Zn3WN4
Forbidden gap: 4.0 eV

EuZn2Sb2
Forbidden gap: 0.45 eV

CsDyZnS3
Forbidden gap: 3.84 eV

ZnEuGeS4
Forbidden gap: 2.26 eV

Sr(ZnGe)2
Forbidden gap: 0 eV

In2O3(ZnO)3
Forbidden gap: 2.6 eV